Table 3. Bandgap of some solids
Material	Eg (eV)
Li₂TiTeO₆	3.67
Ni0.3333TiS2	0
RbTiPO₅	3.35
LiCu₃TiSe₄	1.86
Bi₃TiNbO₉	3.1
La₅Ti₂CuS₅O₇	1.9
Gd₂Ti₂S₂O₅	1.88
Bi₂Ti₄O₁₁	3.24
Bi₂Ti₂O₇	3.0
Ti0.75Zr0.25	0